Table 9. Band gap of some solids
Material	Eg (eV)
YMnO₃	1.28
Y₃GaS₆	2.88